YGa₅Co is a metal (Eg = 0 eV). Co₃Si has no band gap: it is a metal. What is the band gap of CoS₂? It has none, as it is a metal. What is the band gap of CoGa₃? It has none, as it is a metal. For Y₃Co, the band gap is zero. What is the band gap of Co₂B? It has none, as it is a metal.